As measured, SnO1.937Cl0.063 (P42/mnm, film, UV-vis) is found to have an optical gap of 3.8 eV.

As measured, NbReS4 (P-6m2, 1 layer, FTIR absorption onset) is found to have an optical gap of 1.0 eV.